Table 6. Band gap of some solids
Material	E_g (eV)
Cu2.95SbSe4	0.29
Ba₄In₈Sb₁₆	0.1
Ce₃Sb₄Au₃	0.07
Mg3Sb1.1Bi0.9	0.24
Mg(SbO₃)₂	4.05
Gd₂InSbO₇	2.9